The conduction band of Ba3GeO lies about 0.58 eV above its valence band.

Barium bismuth titanate is a wide-gap material with a bandgap of 3.3 eV.

For Ba3SiSe5, $E_g$ = 2.58 eV.

The accepted value for the bandgap of Ba0.4Sr0.6Nb2O6 is 3.35 eV.

$E_g$(Li2BaSiSe4) = 2.47 eV.

The bandgap of Au5Ba is 0 eV, as it is metallic.